Table 4. Bandgap of some solids
Material	Eg (eV)
CsZnGdTe3	2.12
Cs2Sb2Sn3S10	2.34
cesium	0
Cs2SnS14	2.44
Cs2SnI5.28Cl0.72	1.38
cesium tellurium bromide (Cs2TeBr6)	2.2
CsPbBr1.8Cl1.2	2.53
Cs2InAgBr6	2.36
CsSnIBr2	1.65
CsSn0.66Ge0.34Br3	1.9